Band gap
- MgB7: 1.9 eV
- MgY2S4: 2.38 eV